- Mg6Ni16Si7 (Fm-3m, down to 5 K, from the magnetic susceptibility, on a polycrystal): magnetic order (measured) none